| Compound | Forbidden gap (eV) |
|---|---|
| Zn₅CdSe₆ | 2.43 |
| yttrium monoselenide | 0 |
| chromium antimony triselenide | 0.7 |
| GePb₄Se₅ | 0.35 |
| KH₃(SeO₃)₂ | 4.88 |
| K₄Hf₃Se₁₄ | 2.02 |